Laboratory data

formula & method & value [GHz] \\
\hline
BN (R3m, 3-layer polytype): Zero-field splitting (approximate) between the m_s = 0 and m_s = ±1 sublevels of the spin-triplet ground state of the negatively charged boron vacancy in rhombohedral BN & experiment & 3.45 \\